EuScCuS3's band gap is 1.63 eV. ScCuCa0.01O2 has a band gap of 3.91 eV. B12Sc is a metallic conductor, and has no band gap. ScV0.4P0.6O4's band gap is 3.61 eV. Sc3FeC4 is a metal ($E_g$ = 0 eV). The band gap of Fe3Sc2Si5 is 0 eV, as it is metallic.